LaPt₃Si
Bandgap: 0 eV

Ba₂Si₅N₈
Bandgap: 4.43 eV